Cs2Sn2IBr5 is a semiconductor whose band gap is approximately 1.71 eV.

Cs2SnI3Br3's band gap is approximately 1.43 eV.

DyOBr is known to have a band gap of around 5.41 eV.

Re6S8Br2 possesses a band gap of 1.7 eV.

Cs2AgSbBr6's band gap is approximately 1.64 eV.

Mo6S6Br2 is a metal ($E_g$ = 0 eV).